cesium antimony bromide
Band gap: 2.36 eV

CsNdNb₂O₇
Band gap: 3.64 eV

cesium europium bromide (CsEuBr₃)
Band gap: 2.9 eV

Cs₂Au₂I₆
Band gap: 1.31 eV